Measured properties

## K4WS3O14 (P21/c, 120 K)
Experimental results
unit cell: 15.26 Å³ per atom

## K4CdCl6 (R-3c)
Experimental results
unit cell: a = 12.06 Å, c = 14.77 Å, 28.19 Å³ per atom

## Cd2B6PbO12 (P21/c, 293 K)
Experimental results
unit cell: 10.48 Å³ per atom

## Ba2V3HO9 (P21/m, 293 K)
Experimental results
unit cell: 13.62 Å³ per atom

## C32H22O2 (P21/c, 100 K)
Experimental results
unit cell: b = 7.482 Å

## LaIr3 (R-3m, rhombohedral PuNi3 type, hexagonal setting)
Experimental results
unit cell: a = 5.32 Å, c = 26.34 Å

## Eu8Ga16Ge30 (Pm-3n, ceramic, type-I clathrate)
Experimental results
unit cell: a = 10.711 Å

## C9H10O3 (P21, 122 K)
Experimental results
unit cell: 9.48 Å³ per atom

## Co9S8 (Fm-3m, powder)
Experimental results
unit cell: a = 9.93 Å

## TlCuSe2 (I-42d)
Experimental results
unit cell: a = 5.844 Å, c = 11.623 Å, 24.81 Å³ per atom

## MnAsRu (P-62m)
Experimental results
unit cell: a = 6.516 Å, c = 3.614 Å, 14.76 Å³ per atom

## Ca(FeSb3)4 (Im-3, powder, 3 K)
Experimental results
unit cell: a = 9.14 Å